Table 8. Band gap of some solids
Material	$E_g$ (eV)
Ba₂BiInSe₅	1.4
ErV₂BiO₈	2.63